K4GeP4S12 has a 3.0 eV bandgap.

Take the bandgap of Ag2BaGeS4 to be around 2.12 eV.

The bandgap of Sr1.3Pb0.7GeSe4 is around 1.65 eV.

What is the bandgap of Ru2Ge3 (high-temperature)? It is around 0.34 eV.